| Compound | $E_g$ (eV) |
|---|---|
| strontium titanate (SrTiO3) | 3.2 |
| NaSc(SeO3)2 | 5.5 |